Reported measurements

| composition | Néel temperature [K], experimental |
|---|---|
| TbFeAsO (P4/nmm, of the Fe moments, from the resistivity's steepest slope, for Fe) | 124 |
| GdP (Fm-3m) | 15.9 |
| BaNd2ZnS5 (I4/mcm, by specific heat, on a single crystal) | 2.9 |
| SmPd3S4 (Pm-3n, from the specific heat and susceptibility, on a polycrystal) | 2.5 |
| HgCr2S4 (Fd-3m, from the heat capacity, on a single crystal) | 22 |
| Cu2H3ClO3 (P21/m) | 7.2 |
| SmClO (P4/nmm, by magnetic susceptibility, on a single crystal) | 7.1 |
| Er4Ga12Pd (Im-3m, by magnetic measurements, on a single crystal) | 5.2 |